V₈C₇ has a band gap of 0 eV. It is a metal. What is the band gap of V₅Ge₃? It has none, as it is a metal. K₂V₃O₈'s band gap is 0.5 eV. YVO₃ (Eg = 1.7 eV) is a semiconductor.